For Ba3Y4O9, $E_g$ = 5.59 eV. The forbidden gap is 4.84 eV in Rb3Na(MoO4)2, against 3.8 eV in AgScO2. ScNbO4 is known to have a forbidden gap of around 4.8 eV. The forbidden gap of SrHfO3 is 6.1 eV. TiSnO3 has a 1.82 eV forbidden gap.